Cesium hafnium chloride (Cs₂HfCl₆) is characterized by a band gap of approximately 5.6 eV.

CsSmGeSe₄ is known to have a band gap of 2.2 eV.